Table 5. Band gap of some solids
Material	E_g (eV)
Zn0.33Cd0.67Se	1.99
cadmium tellurite	3.9